Some typical values of the band gap are 3.5 eV for ScBr3, 2.13 eV for Sc2Se3, 3.09 eV for Ba3Sc2Cu2Se2O5, 0 eV for Sc6OsTe2, 1.83 eV for ZnSc2S2.8Se1.2, 2.1 eV for GdScS3, 0 eV for Sr4Sc2O6Ni2P2, 3.1 eV for Cs2NaScI6, 1.51 eV for ScTlS2 and 0 eV for ScTc2.